Consider NaAl(MoO₄)₂, which has a forbidden gap of approximately 4.5 eV. Ce₃Al is a metallic conductor, and has no forbidden gap. For AgBi, the forbidden gap is zero. AgBi₃S₅ exhibits a forbidden gap of 0.6 eV.